Cu3O4V ($E_g$ = 1.17 eV) is a semiconductor. The band gap in NdCuO2 amounts to approximately 3.14 eV. LiCu3TiS4 has a wider band gap (2.23 eV) than CuIn5Te8 (0.94 eV).